Some typical values of the band gap are 0.96 eV for AgInTe₂, 1.1 eV for EuGa₂Te₄, 0.14 eV for Cd0.245Hg0.755Te, 3.75 eV for Zn₂Te₃O₈, 1.3 eV for MnTe and 0.75 eV for Se0.5Te0.5.